Band gap
- LaSbSe2O: 1.0 eV
- Ga2.5As1.5Se1.5: 1.6 eV
- hafnium diselenide: 1.13 eV
- Al0.66In1.34Se3: 2.2 eV